The conduction band of Sr2F2Bi0.667S2 lies around 1.85 eV above its valence band.

For silver difluoride, E_g = 2.2 eV.

Potassium nickel trifluoride's forbidden gap is 6.2 eV.

Another example is rubidium calcium trifluoride (RbCaF3), with a forbidden gap of 10.9 eV.